Values from experiment

composition, source, value [Å/kbar]
"ZrSiO4 (I41/amd): Slope of the Si-O bond length with hydrostatic pressure, linear fit over 0-48 kbar at room temperature (negative: the bond shortens from 1.622 Å; uncertainty 0.00006 Å/kbar)", measured, -0.00024